The band gap of Cd(SbO₃)₂ is 3.48 eV.

What is the band gap of Cd0.9432Zn0.0568Te? It is 1.55 eV.